CuI has a bandgap of 3.0 eV. Another example is Cu₃GdS₃, with a bandgap of 1.62 eV. UCu₂Si₂ is a metal (Eg = 0 eV). CuTe₂I has a 1.2 eV bandgap. Cu2GeS1.2Se1.8 (Eg = 1.26 eV) is a semiconductor. Another example is BaCuSF, with a bandgap of approximately 3.2 eV.